Bandgap
- YbFeO3: 2.1 eV
- GePtYb: 0 eV
- YbC6: 0 eV
- NaYbO2: 4.5 eV
- Yb2S3: 2.38 eV
- Yb2Ni12As7: 0 eV